Forbidden gap
- CaCl2: 10.5 eV
- Ca6As1.01Sb0.99N2: 1.5 eV
- CaI2: 6.0 eV
- Ca2Os2O7: 0.24 eV